Table 2. Band gap of some solids
Material	Eg (eV)
KYGeS4	3.15
KLaTiO4	4.09
KSbP2S6	2.9
K2Ag2GeSe4	2.0
K2PdC2	2.55
KZrCuS3	1.4